| Compound | Bandgap (eV) |
|---|---|
| Li2Pt3B | 0 |
| UPt | 0 |
| La3Pt4 | 0 |
| LaPtBN | 0 |
| Mo3Pt | 0 |
| Pt3Te4 | 0 |
| Mn3Pt | 0 |
| PuRu2 | 0 |
| PuS | 0.24 |
| PuRh3 | 0 |